Laboratory data

composition & method & unit cell \\
\hline
C20H14CuO10 (P-1, 293 K) & experiment & 9.48 Å³ per atom \\
CuZnH3ClO3 (P21/m) & experiment & a = 5.688 Å, b = 6.391 Å, c = 5.525 Å \\
RbUF6 (C2/m, powder, 298 K) & experiment & c = 5.795 Å \\
BaY0.75Gd0.25Mn2O5 (P4/nmm) & experiment & a = 5.558 Å, c = 7.663 Å \\
CsReF6 (R-3, 293 K) & experiment & c = 8.14 Å \\
NH4Sc(HPO4)2 (P21/c, 295 K) & experiment & a = 5.321 Å, b = 8.866 Å, c = 14.791 Å \\
CeCuGe (P63/mmc) & experiment & a = 4.291 Å, c = 7.889 Å, 20.97 Å³ per atom \\
FeS (P-62c) & experiment & a = 5.966 Å, c = 11.765 Å, 15.11 Å³ per atom \\
Zn3TeP2Pb3O14 (P321, 293 K) & experiment & a = 8.383 Å, c = 5.193 Å, 13.74 Å³ per atom \\
Rb2V2CuP2O12 (P21/c, 100 K) & experiment & 14.08 Å³ per atom \\
NaU2B10O24 (P32, 293 K) & experiment & a = 6.433 Å, c = 35.586 Å, 11.49 Å³ per atom \\
Cd4OF6 (P42/nmc, 293 K) & experiment & a = 7.499 Å, c = 5.406 Å, 13.82 Å³ per atom \\
Cs3Sb (Fm-3m, powder) & experiment & a = 9.128 Å \\
As2O3 (P21/c) & experiment & 15.30 Å³ per atom \\
PdRhO2 (R-3m, powder, 295 K) & experiment & a = 3.024 Å, c = 18.096 Å \\
Nb4.77Te4 (I4/m) & experiment & a = 10.234 Å, c = 3.702 Å \\
BaMg2Ge2 (I4/mmm) & experiment & a = 4.67 Å, c = 11.33 Å, 24.71 Å³ per atom \\
Cs2PaF7 (C2/c, 100 K) & experiment & 18.07 Å³ per atom \\
KAg2AsO4 (I-42m, 293 K) & experiment & a = 5.903 Å, c = 7.082 Å \\
Ni1.01Co1.99Fe0.06Pb0.01Bi0.01S3.92 (Fd-3m, 286 K) & experiment & a = 9.393 Å \\
Ca2NiN2 (I4/mmm, 297 K) & experiment & a = 3.572 Å, c = 12.194 Å, 15.56 Å³ per atom \\
C38H52N2S2 (P-1, 100 K) & experiment & a = 6.073 Å \\
Ba5Si3 (P4/ncc, 298 K) & experiment & a = 8.465 Å, c = 16.45 Å, 36.84 Å³ per atom \\
K2Mn2Zn4Si4O15 (Imm2) & experiment & a = 8.944 Å, b = 15.834 Å, c = 5.205 Å, 13.65 Å³ per atom \\